## Bi2Te3 (R-3m)
Experimental results
elastic constant C14: 13 GPa